La2Rh3Si5 has no band gap: it is a metal.

For LaPd2Sb2, the band gap is zero.

LaNi12B6 has no band gap: it is a metal.

LaIn3 is a metal, with no band gap.